Some typical values of the band gap are 1.8 eV for Tl₃AsS₄, 2.9 eV for KSbP₂S₆, 3.25 eV for Na₂ZnGe₂S₆, 2.56 eV for Ag₂CdSiS₄, 2.75 eV for Cu₃TaS₄ and 3.17 eV for Na₂In₂GeS₆.